Measured properties

composition, source, highest zone-centre phonon [cm⁻¹]
"RbBH4 (Fm-3m, powder, 295 K)", measured, 2300
"Eu2O3 (Ia-3, powder)", measured, 559
CaWO4 (I41/a), measured, 910
"Zn3P2 (P42/nmc, 295 K)", measured, 363
"KNiF3 (Pm-3m, at room temperature, by infrared reflectivity)", measured, 448
"Ba2CaWO6 (I4/m, powder)", measured, 834
Sr3Ir2O7 (Ccce), measured, 639
"Na6MnCl8 (Fm-3m, powder)", measured, 208